What is the gap of Li3SrMnN3? It is approximately 1.11 eV.

What is the gap of ThNiAsN? It has none, as it is a metal.

BaSiN2 is a wide-gap material whose gap is around 4.1 eV.

CaMg1.42Zn0.58N2 has a wider gap (2.8 eV) than Ti3N4 (0.93 eV).

Zn2PN3 has a gap of approximately 3.7 eV.